Bismuth triselenide is known to have a band gap of 0.27 eV. The valence and conduction bands of KTbSe4 are separated by 1.65 eV. CuAl0.5Ga0.5Se2 is a semiconductor whose band gap is approximately 2.21 eV. What is the band gap of CuIn5Se8? It is approximately 1.32 eV.